Consider C₄H₁₉Cs₁₉Hg₇N₄Se₁₉, which has a bandgap of about 2.1 eV.

NiOOH has a 1.75 eV bandgap.